What is the bandgap of BiPt? It has none, as it is a metal. GePtYb has a bandgap of 0 eV. It is a metal. What is the bandgap of NpPt3? It has none, as it is a metal. What is the bandgap of CePt2In7? It has none, as it is a metal.